Measured properties

| formula | value [A per Sb atom per formula unit], measured |
|---|---|
| Ag3SbS3 (R3c): Slope of the hexagonal lattice constant c with Sb content y in Ag3(As1-ySby)S3, per Sb atom per formula unit, from a linear fit across the series; positive means c grows with Sb, so replacing Sb by As shrinks c very slightly | 0.0059 |